The gap of Gd4O4Se3 (1.46 eV) is narrower than that of CdLa2O2Se2 (3.3 eV).